The forbidden gap of TlBr is about 2.68 eV.

Another example is ScBr₃, with a forbidden gap of approximately 3.5 eV.

Consider InBr, which has a forbidden gap of about 2.13 eV.

How wide is the forbidden gap in Cs₂TiI₂Br₄? It's 1.38 eV.